Another example is HgS, with a band gap of around 2.0 eV. Cu0.88Ga0.815Ge0.17S2 has a band gap of 2.15 eV.